In(PO₃)₃ is known to have a gap of about 5.6 eV.

The gap in SiP amounts to around 1.71 eV.

The conduction band of MnPS₃ lies 3.0 eV above its valence band.

It takes about 2.57 eV to lift an electron across the gap of Pb₂P₂S₆.

With a gap of 5.0 eV, Mg₂PN₃ is a wide-gap material.

LaNi₂P₂ is a metal (E_g = 0 eV).

It takes 3.46 eV to lift an electron across the gap of ScV0.5P0.5O4.

P (black) has a gap of 0.3 eV.

OsZrP has no gap: it is a metal.

LaMnPO is a semiconductor whose gap is 1.0 eV.